SnS1.2Se0.8 possesses an energy gap of around 1.71 eV.

The energy gap in Cs6Sn2Se4(PSe5)2 amounts to about 2.09 eV.